formula	value (experimental) [K]
LuMn6Sn6 (P6/mmm): temperature below which the collinear antiferromagnet becomes an incommensurate spin spiral along c	263
K2SnCl6 (P4/mnc, powder): Temperature below which the monoclinic P21/n (P21/c, No. 14) phase is stable; first-order transition, reached on cooling from tetragonal P4/mnc through an intermediate C2/c phase that exists between 260 K and this temperature	255
NbRu (P4/mmm, polycrystal): Peak temperature of the reverse martensitic transition of NbRu, from tetragonal P4/mmm to cubic CsCl type, on heating at 1 K/min	1171
EuO (Fm-3m): Ferromagnetic Curie temperature of Eu1-xBaxO with x = 0.117 of the Eu replaced by Ba (pure EuO: 69 K)	55.8
Fe3Ge (Pm-3m): Ferromagnetic Curie temperature of the Ni-rich face-centred cubic (Cu3Au-type) alloy (Fe1-xNix)3Ge at x = 0.8, with 80% of the Fe replaced by Ni; down from 420 K at x = 0.6	320
MnGaNiRu (F-43m, polycrystal): Ferromagnetic Curie temperature of NiFeMnGa, the end member with all the Ru of MnRuNiGa replaced by Fe (x = 1)	326
TbAl2 (Fd-3m): Magnetic ordering temperature at the tricritical point of TbxY1-xAl2, x = 0.27 (73% of the Tb replaced by Y), where the paramagnetic, spin-glass and quasi-ferromagnetic phases meet; Tb-richer alloys order quasi-ferromagnetically and Tb-poorer ones freeze as spin glasses	8.6
LaCrSb3 (Pbcm, powder): Ferromagnetic Curie temperature of polycrystalline LaCrSb3 with V on 10% of the Cr sites (133 K without V)	110